Experimental results

compound & method & value [A] \\
\hline
C15H7Cl2N4O2 (P21/c): Interplanar distance between neighbouring DDQ radical-anion dimers along the stack at a hydrostatic pressure of 2.55 GPa (the distance itself, not its change); compression shortens it to this value & experiment & 2.9 \\